formula	value (experimental) [site fraction]
Bi4Se3 (R-3m): Fraction of the 3-fold (3a) anion site, the middle plane of the Bi2Se3 five-layer block, that is occupied by S in Bi4Se2.56S0.44; the refinement places all the S there and only Se on the outer 6-fold (6c) site	0.44
Ba5Nb4O15 (P-3m1, powder, 293 K): Fraction of the inner octahedral sites (2d, centre of the perovskite slab) occupied by Ta when one Nb in four is replaced (Ba5Nb3TaO15, grown at 1000 °C); a random distribution would give 0.25, so Ta prefers this site	0.358